Measured properties

formula, source, value [1e-3 1/kbar]
"HgI (I4/mmm, 295 K): Relative frequency shift (1/ν)dν/dP of the Eg libration mode at 31 cm-1 of Hg2I2 per kbar of hydrostatic pressure, in the tetragonal phase below 9 kbar at room temperature (negative: softens on compression)", measured, -4.8
"LaAgSb2 (P4/nmm, powder, along a): Linear compressibility along the a axis, -(1/a) da/dP, in the zero-pressure limit under hydrostatic pressure at room temperature (positive means a shrinks)", measured, 0.29